With a gap of approximately 3.67 eV, La₄Ge₃S₆O₆ is a wide-gap material. For MnTa₃S₆, the gap is zero. The gap of BiS₂ (1.1 eV) is narrower than that of Y₂Ti₂O₅S₂ (1.9 eV). ScCuS₂ is characterized by a gap of about 2.05 eV. Zr0.2Ti0.8S3 is characterized by a gap of about 1.19 eV. C₃H₇NO₂S possesses a gap of 4.68 eV. Na₄SnS₄ has a wider gap (3.25 eV) than Tl₃NbS₄ (2.58 eV). How wide is the gap in CsDyZnS₃? It's around 3.84 eV.